[experimental] K2SnCl6 (P4/mnc, powder, P21/n setting, 40 K): Monoclinic angle beta of the low-temperature phase (No. 14) at 40 K, in the P21/n setting (the same angle is 90 degrees in P4/mnc): value = 90.341 degrees
[experimental] C10H8 (P21/c, 295 K): Herringbone angle between the mean planes of neighbouring molecules at 35.1 GPa, down from 53.5 degrees at ambient pressure: value = 40.4 degrees